Some typical values of the band gap are 3.15 eV for Pb2Nb2Se4O15, 0 eV for K(NiSe)2, 1.95 eV for RbPAuSe3, 0.84 eV for CdTl2Se4, 2.53 eV for Na4MgGe2Se6, 2.06 eV for Cs2SnP2Se6, 4.42 eV for Zn4B6O12Se, 2.06 eV for Bi2Pd(SeO3)4, 2.64 eV for BaGa4Se7 and 0.48 eV for AgPbBiSe3.